In the laboratory, SmFe4Sb12 (Im-3, filled skutterudite, LaFe4P12-type, 5 K) shows a saturation moment per atom of 0.04118 μB.
In the laboratory, Fe0.75Co0.25 (Im-3m) shows a saturation moment per atom of 2.45 μB.
In the laboratory, Zn0.27Fe2.73O4 (Fd-3m, 5 K) shows a saturation moment per atom of 0.7192 μB.
According to lab measurements, MnAl2Fe (Pm-3m, 5 K) has a saturation moment per atom of 0.4725 μB.
In the laboratory, Ni (Fm-3m) shows a saturation moment per atom of 0.6155 μB.
According to lab measurements, EuAgAs (P63/mmc, along c, 2 K) has a saturation moment per atom of 2.25 μB.
According to lab measurements, CoFeCrAl (Pm-3m) has a saturation moment per atom of 0.5175 μB.
In the laboratory, Ba3Nb2NiO9 (P-3m1, polycrystal, 1.4 K) shows a saturation moment per atom of 0.1467 μB.
In the laboratory, TbCo1.6Ni0.4B2C (I4/mmm, 2 K) shows a saturation moment per atom of 1.267 μB.
According to lab measurements, Eu2SrBi2S4F4 (I4/mmm, 5 K) has a saturation moment per atom of 0.7223 μB.
In the laboratory, Mn2VAl (Fm-3m, 4.2 K) shows a saturation moment per atom of 0.475 μB.
According to lab measurements, Fe1.8Co0.2MnSi (Fm-3m, L2_1 full Heusler, 3 K) has a saturation moment per atom of 0.75 μB.
In the laboratory, Fe0.8Mn0.2Al0.5B (Cmmm, 2 K) shows a saturation moment per atom of 0.448 μB.
According to lab measurements, Co2MnGe (Fm-3m, polycrystal, 4.2 K) has a saturation moment per atom of 1.25 μB.
In the laboratory, MnSi (P213, film, B20 cubic, 2 K) shows a saturation moment per atom of 0.21 μB.
According to lab measurements, EuCo1.92As2 (I4/mmm, ThCr2Si2-type tetragonal, 2 K) has a saturation moment per atom of 1.543 μB.
In the laboratory, TmInCo4 (F-43m, 5 K) shows a saturation moment per atom of 0.4367 μB.
According to lab measurements, Fe0.75Mg0.75Al1.5O4 (Fd-3m, cubic spinel, 4.4 K) has a saturation moment per atom of 0.003571 μB.
In the laboratory, LaCo5 (P6/mmm, 4.2 K) shows a saturation moment per atom of 1.41 μB.
In the laboratory, NdAl4Ge2Au (R-3m, along c, 1.8 K) shows a saturation moment per atom of 0.1762 μB.
In the laboratory, Ce2(Zn2Ge)3 (P-62m, 2 K) shows a saturation moment per atom of 0.1455 μB.
According to lab measurements, SrRuO3 (Pnma, orthorhombic perovskite) has a saturation moment per atom of 0.32 μB.
In the laboratory, GdNi5 (P6/mmm, polycrystal, 2 K) shows a saturation moment per atom of 1.087 μB.
In the laboratory, Fe (Im-3m, bcc) shows a saturation moment per atom of 2.2 μB.
In the laboratory, CoFeCrAl (Fm-3m) shows a saturation moment per atom of 0.525 μB.
In the laboratory, Eu3Bi2(SF)4 (I4/mmm, polycrystal, 5 K) shows a saturation moment per atom of 1.291 μB.
According to lab measurements, EuCd2As2 (P-3m1, trigonal layered, 2 K) has a saturation moment per atom of 1.42 μB.
In the laboratory, Co2TiSn (Fm-3m, L2_1 full Heusler) shows a saturation moment per atom of 0.4875 μB.
According to lab measurements, Fe4MnSiB2 (I4/mcm, tetragonal Cr5B3 type, 5 K) has a saturation moment per atom of 1.065 μB.
In the laboratory, FeCo2Ge (Fm-3m, polycrystal) shows a saturation moment per atom of 1.498 μB.
In the laboratory, Ga2.73Ge0.27Fe (P42/mnm) shows a saturation moment per atom of 0.04675 μB.
In the laboratory, Co0.4Fe0.6Si (P213) shows a saturation moment per atom of 0.105 μB.